SnS0.1Se0.9 is a semiconductor whose energy gap is 0.86 eV. MgSn(OH)6 is a wide-gap material whose energy gap is about 4.09 eV. Going from CsSnI2Br to In4SnSe4, the energy gap rises from 1.4 eV to 1.6 eV. E_g(SnS0.4Se1.6) = 1.41 eV. The accepted value for the energy gap of Cs2SnI3Br3 is about 1.43 eV. For Cu3Sn, the energy gap is zero. Another example is GeSnS3, with an energy gap of approximately 2.23 eV. Sn1.03Te possesses an energy gap of 0.21 eV. Ni3Sn2S2 is metallic, so its energy gap is 0 eV.